The band gap is 0.25 eV for Pb0.97Ge0.03Se, 3.08 eV for PbGa4S7, 1.88 eV for Pb2P2Se6, 3.51 eV for RbPb2Br5, 4.3 eV for PbSeO4, 2.32 eV for PbI2, 2.88 eV for CsPbBrCl2, 2.47 eV for CsPbBr2.1Cl0.9, 1.68 eV for Ag2PbGeS4 and 0 eV for Pb3Ca.